Values from experiment

As measured, C9H7NO2 (P21, 294 K) is found to have a unit cell of 10.46 Å³ per atom.
As measured, Fe1.8154Al0.1846O3 (R-3c) is found to have a unit cell of a = 5.02 Å, c = 13.741 Å.